How wide is the gap in copper nickel tin selenide? It's approximately 1.1 eV.

Tb₄Ti(SeO)₄ is a narrow-gap material with a gap of 0.33 eV.